ErNi0.96Sb
Forbidden gap: 0.1 eV

YbNiSn
Forbidden gap: 0 eV